Bandgap
- Ni3V2O8: 2.29 eV
- UNi2Si2: 0 eV
- Li2NiSn3S8: 1.35 eV
- Li0.016Ni0.984O: 3.85 eV
- Ni3Sn2S2: 0 eV
- La2MnNiO6: 1.4 eV